Laboratory data

- TiO2 (I41/amd, film): Red shift of the optical absorption edge of anatase TiO2 after implanting 1e17 N ions/cm2 (70 keV, about 128 nm deep) and annealing, relative to the undoped film; positive means the edge moves to lower energy: value (experimental) 0.12 eV
- Ba5Nb4O15 (P-3m1, polycrystal, 83.78% dense): Activation energy of grain-interior ionic conduction in wet air (350-550 degC) with a nominal 0.5 mol% Zr substituted for Nb; lower than the 0.77 eV of the undoped ceramic: value (experimental) 0.53 eV
- CdTe (F-43m, film, 10 nm, 1.6 K): Valence-band shear deformation potential b of CdTe, from the slope of the light-hole minus heavy-hole exciton splitting against (001) biaxial strain e from -0.06% to -0.35% in 10 nm quantum wells. Convention: splitting = 2b(1+2C12/C11)e + constant, with e positive in tension (uncertainty 0.11 eV): value (experimental) -0.94 eV
- CdTe (F-43m, film, 5 K): Band gap at 5 K (high-energy edge of the photoluminescence) of a (001) CdTe/ZnTe superlattice with unequal layers, 31 Å CdTe and 23 Å ZnTe, about 10 Cd planes and 8 Zn planes per period: value (experimental) 1.81 eV
- ZnSe (F-43m, 295 K): Approximate energy of the localized level of O on the Se site above the ZnSe conduction band edge (positive means inside the conduction band), from a band-anticrossing fit to measured gaps of ZnSe1-xOx with x up to 0.0135: value (experimental) 0.22 eV
- GaN (P63mc, film): Depth of the N vacancy (+/0) donor level below the conduction-band minimum (positive = below the edge), as the DLTS activation energy of electron trap EE1, which the authors assign to the N vacancy; dilute defects made by electron irradiation that displaces only N atoms: value (experimental) 0.13 eV
- C (P63/mmc): Lower bound on the formation energy of a single C vacancy in graphite (the energy cost of creating one vacancy is larger than this), from the scarcity of vacancies after quenching from 3100 °C; the two lattice sites not distinguished: value (experimental) 6.6 eV
- GaAgS2 (I-42d, powder): Lowest band gap among AgGaS2-CuGaS2 powders with 20% to 100% of the Ag replaced by Cu (the gap itself, not a shift; it is nearly constant over this range): value (experimental) 2.34 eV
- Ni (Fm-3m): Formation enthalpy of a single Ni vacancy in fcc nickel (positive: energy cost of creating one vacancy), ±0.07 eV: value (experimental) 1.73 eV
- SnS2 (P-3m1, powder): Photon energy of the edge of the new sub-band-gap absorption that appears when V replaces about 16% of the Sn in SnS2 (V:Sn:S = 0.155:0.83:2); approximate, and below the host's gap of about 2.2 eV: value (experimental) 1.6 eV
- CdGeAs2 (I-42d): Peak photon energy of the broad sub-gap absorption band in CdGeAs2 seen with light polarised perpendicular to c, below 200 K, assigned to a transition from one of the top two valence bands to the deep acceptor attributed to the Cd vacancy (an optical peak, not the thermal level): value (experimental) 0.52 eV
- PbO (Pbcm): Band gap (lowest optical band transition) of tetragonal P4/nmm PbO (litharge). Orthorhombic Pbcm PbO (massicot) gives 2.67 eV in the same study, so the gap narrows on going from Pbcm to P4/nmm: value (experimental) 1.9 eV
- In (I4/mmm, film, 300 K): Work function (vacuum level minus Fermi level, ±0.1 eV) of the bare surface of metallic indium islands evaporated in ultrahigh vacuum on WSe2(0001) at 300 K; crystal face not determined: value (experimental) 4.1 eV
- PdCoO2 (R-3m, surface, (001) face, delafossite, 4.2 K): difference of local barrier height between CoO2 and Pd terminations (CoO2 higher): value (experimental) 3.2 eV
- NaH (Fm-3m): Photon energy of the optical absorption maximum of the F centre (a hydrogen vacancy holding one electron, neutral) in NaH; an absolute transition energy of the defect, not a shift of the band gap: value (experimental) 3.22 eV
- GaAs (F-43m): Depth of the Ti3+/Ti2+ acceptor level below the conduction band minimum in Ti-doped GaAs (Ec minus level; positive means inside the gap): value (experimental) 0.23 eV
- CuSbS2 (Pnma, nanostructure): Decrease of the direct optical gap of CuSbS2 platelets on thinning from 25-50 nm (1.57 eV) to 1-5 nm (1.52 eV); a positive value means the thinner platelets have the smaller gap: value (experimental) 0.05 eV
- GaSb (F-43m): Activation enthalpy Q for the diffusion of Ag impurity atoms in single-crystal GaSb, in D = D0 exp(-Q/kT) with D0 = 1.8e-4 cm2/s (a positive barrier; the Ag-diffused material is p-type, with 6e18 holes per cm3 at 300 K): value (experimental) 1.2 eV
- AlN (P63mc, film): Direct band gap at the zone centre of AlN in the zinc-blende structure instead of wurtzite (the fundamental gap of this phase is indirect); the gap itself, not a shift: value (experimental) 5.93 eV
- AlNi (Pm-3m): Binding enthalpy of a first-neighbour Ni vacancy to a dilute In atom on an Al site in B2 NiAl: upper end of the measured range of 0.18 to 0.24 eV (positive means the In atom attracts the vacancy): value (experimental) 0.24 eV
- CeO2 (Fm-3m, film, (111) face, 10 K): Energy of the empty Ce 4f band's peak above the Fermi level at the bare (111) surface of a stoichiometric CeO2 film five O-Ce-O trilayers thick, in which the O 2p valence-band onset lies 2.5 eV below the Fermi level (peak position, not band edge): value (experimental) 2.3 eV
- Ga2O3 (C2/m, film): Narrowing of the fundamental band gap (valence band maximum to conduction band minimum) of beta-Ga2O3 with 1% of Ga replaced by Si (nominal; 2.6e20 electrons per cm3), relative to a film with 0.01% Si; positive means the gap shrinks: value (experimental) 0.3 eV
- InSe (P63/mmc): Height above the valence band edge of the hole trap in As-doped p-type InSe, whose signal depends on the amount of As added to the melt (positive means into the gap): value (experimental) 0.57 eV
- GaCuSe2 (I-42d): Hydrostatic deformation potential dEg/dlnV of the direct band gap of chalcopyrite CuGaSe2, derived from the measured linear shift of the absorption edge with pressure (negative: the gap widens as the volume shrinks): value (experimental) -4.5 eV